What is the forbidden gap of aluminum hydride? It is 3.72 eV.

The forbidden gap of Zr3Al2 is 0 eV, as it is metallic.

AlLa has a forbidden gap of 0 eV. It is a metal.

Al2Lu has a forbidden gap of 0 eV. It is a metal.

With a forbidden gap of around 0.06 eV, CeFe2Al10 is a narrow-gap material.

Al2O3 (sapphire) exhibits a forbidden gap of 9.0 eV.

The forbidden gap of NbNi2Al is 0 eV, as it is metallic.

Chromium aluminium carbide (Cr2AlC) has a forbidden gap of 0 eV. It is a metal.

What is the forbidden gap of CePd2Al3? It has none, as it is a metal.

The forbidden gap of VNi2Al is 0 eV, as it is metallic.